The conduction band of Zn0.9Ga0.1N0.1O0.9 lies 2.82 eV above its valence band.

GaHf2 is metallic, so its bandgap is 0 eV.